| Compound | Band gap (eV) |
|---|---|
| U3Ni3Sb4 | 0.27 |
| KHgSb | 0.2 |
| LaRu4Sb12 | 0 |
| uranium diantimonide (USb2) | 0 |
| Ag5SbS4 | 1.6 |
| LaRhSb | 0 |